Take the band gap of Rb3Ta2AsS11 to be 2.21 eV. Ta4Pd3Te16 is a metallic conductor, and has no band gap. The conduction band of CrTaO4 lies approximately 2.82 eV above its valence band. Ta3Al has no band gap: it is a metal. CoTa2 is a metal, with no band gap. TaS3 exhibits a band gap of 0.14 eV. OsTa is a metal ($E_g$ = 0 eV). SrTiN2 ($E_g$ = 1.63 eV) is a semiconductor. Sr3Ir4Sn13 is a metal ($E_g$ = 0 eV). What is the band gap of Sr? It has none, as it is a metal.